Ca2InSbO6
Band gap: 4.5 eV

Sr2CaMoO6
Band gap: 2.7 eV

CaRh2
Band gap: 0 eV

CaNi3
Band gap: 0 eV

CaTl3
Band gap: 0 eV

Ca2.5Sr0.5Ti2O7
Band gap: 3.9 eV

Ca3Ti2O7
Band gap: 3.94 eV

CsCa2Nb3O10
Band gap: 3.65 eV

calcium monotelluride (CaTe)
Band gap: 4.1 eV

calcium tantalum oxynitride
Band gap: 2.4 eV